Laboratory data

formula, source, value [10^-2 eV/GPa]
"GaAgS2 (I-42d): Pressure slope of the direct band gap of AgGaS2 (positive: the gap widens, by about 0.04 eV per GPa), holding through the chalcopyrite I-42d phase and the monoclinic (Cc) phase that replaces it near 4 GPa; the gap rises linearly up to 10.2 GPa with no jump at the chalcopyrite-to-monoclinic transition", lab-measured, 4